[experimental] CuH8C4S2O12F6 (P-1, 293 K): unit cell = 11.55 Å³ per atom
[experimental] Ni3Sn4 (C2/m): unit cell = a = 12.214 Å, b = 4.06 Å, c = 5.219 Å
[experimental] C16H15NOS (P1, 90 K): unit cell = 9.47 Å³ per atom
[experimental] Nd2SeF4 (R-3m): unit cell = a = 4.094 Å, c = 22.877 Å